Si4P4Ru has a band gap of around 1.9 eV.

It takes around 1.99 eV to lift an electron across the band gap of Li3InP2.

Cs3AuP2Se8 is characterized by a band gap of 2.24 eV.

P (black) is a narrow-gap material whose band gap is 0.3 eV.

Ti2Te2P is a metal (Eg = 0 eV).

Rhodium diphosphide (RhP2) possesses a band gap of around 1.0 eV.

The conduction band of GaP0.2As0.8 lies approximately 1.65 eV above its valence band.

The conduction band of Ga0.2In0.8P lies 1.54 eV above its valence band.

FePSe3 has a 1.3 eV band gap.

For dimanganese phosphide (Mn2P), the band gap is zero.